Table 2. Gap of some solids
Material	E_g (eV)
Na2BaSnS4	3.27
barium borate (BaB2O4)	6.2
barium magnesium fluoride (BaMgF4)	9.5
BaFe2Se3	0.25
BGGSe (BaGa2GeSe6)	2.22
Ba0.6Sr0.4TiO3	3.1